CsBa2GeS4Cl
Band gap: 3.33 eV

Ca2Ge7O16
Band gap: 5.5 eV

CsGeB3O7
Band gap: 5.76 eV

Tl4GeS4
Band gap: 2.1 eV

LiLa3GeS7
Band gap: 3.02 eV

Na2GeSe3
Band gap: 2.6 eV